Laboratory data

AlPtU (P-62m, at a low temperature, from the magnetisation, on a single crystal) by measurement -> direction of the moments along c
NiC2(SN)2 (C2/m, at 1.5 K, by neutron diffraction, on a powder) by measurement -> direction of the moments roughly along the Ni–N bonds
RuSnU (P-62m, by Mössbauer spectroscopy) by measurement -> direction of the moments along c
MnSb (P63/mmc, from magnetisation curves, on single-crystal inclusions in InSb) by measurement -> direction of the moments in the basal plane